Measured properties

compound & method & value [at.% Ti] \\
\hline
FeSi (P213, 1173 K): Equilibrium solubility limit of Ti in cubic B20 FeSi at 900 °C, in atomic percent of all atoms, from the Fe-Si-Ti isothermal section (a solubility, not an energy; Ti beyond this amount forms second phases) & experiment & 1 \\